{"formula": "Si (Fd-3m): Slope of the low-temperature indirect L-band gap of Si1-xGex with Ge fraction x, Eg(L) = 2.010 - 1.270x eV, which is the fundamental gap only in Ge-rich alloys; negative means more Ge narrows the gap", "source": "lab-measured", "value [eV per unit Ge fraction x]": -1.27}